| Compound | Band gap (eV) |
|---|---|
| Cs₂NaYI₆ | 3.65 |
| Cs₃ZnI₅ | 4.33 |
| Cs₃Sb₂I₉ | 2.04 |
| CsPbBr0.3Cl2.7 | 2.86 |